Cs2Nb4O11 exhibits a band gap of 3.7 eV. For Cs2PdBr6, $E_g$ = 1.6 eV. $E_g$(CsSnBr0.99Cl2.01) = 2.42 eV. CsYbZnS3 is a semiconductor whose band gap is 2.61 eV.